NpPt₃ is a metal (Eg = 0 eV).

Trinickel silicide (Ni₃Si) is a metal (Eg = 0 eV).

Nickel (Ni) has a bandgap of 0 eV. It is a metal.

Ni₃Sn is a metal (Eg = 0 eV).